The band gap in InP amounts to approximately 1.35 eV.

The band gap in FeSi4P4 amounts to 1.18 eV.